AgGaGe₂Se₆ possesses a band gap of around 2.15 eV. CsGaSe₃ possesses a band gap of 2.17 eV. The band gap in Sr₂GaO₃CuS amounts to 2.43 eV. For Zn₃GaInS₆, the band gap is 3.26 eV. With a band gap of approximately 2.21 eV, CuAl0.5Ga0.5Se2 is a semiconductor. PtGa₂ has a band gap of 0 eV. It is a metal. For Li0.95Zn0.05Ge1.95Ga0.05N3, the band gap is about 3.81 eV. It takes around 2.36 eV to lift an electron across the band gap of Cu0.65Ga0.615Ge0.375S2. The accepted value for the band gap of AgAl0.2Ga0.8O2 is approximately 2.31 eV. It takes 3.47 eV to lift an electron across the band gap of manganese thiogallate.